For Cs1.96K0.04AgBiBr6, Eg = 1.75 eV. For copper(I) tetrabromoaluminate (CuAlBr4), the gap is about 4.39 eV.